Laboratory data

Measurements on C9H14ClNO4 (P-1, 293 K) yield a unit cell of 9.43 Å³ per atom.